| formula | value [A^3], experimental |
|---|---|
| SiO2 (P3221): Unit-cell volume (three SiO2 units) of alpha-quartz under 19.01 GPa of hydrostatic compression; it shrinks from 113.10 A^3 at ambient pressure | 87.55 |